Reported measurements

Task: give the experimental result for CdSe (P63mc).
Answer: ionisation energy 6.6 eV

Q: What ionisation energy has been measured for C28H23BO2S2 (P21/c, film, 295 K)?
A: 4.6 eV.

Q: What ionisation energy has been measured for C6H6 (Pbca)?
A: 7.6 eV.

Q: What ionisation energy has been measured for CsPbCl3 (Pnma, film)?
A: 6.8 eV.

Q: What ionisation energy has been measured for GeSe (Pnma, surface, (100) face, orthorhombic layered)?
A: 5.1 eV.